Lu2Si2O7
Gap: 7.15 eV

TmVO4
Gap: 3.7 eV

Ca2GdSbO6
Gap: 4.7 eV

ZnV2O6
Gap: 2.09 eV